The valence and conduction bands of Be0.6Zn0.4O are separated by about 5.01 eV.

With a gap of around 4.2 eV, BeSe is a wide-gap material.

BeTe is characterized by a gap of 2.8 eV.

Zn0.59Be0.41Se is known to have a gap of around 3.64 eV.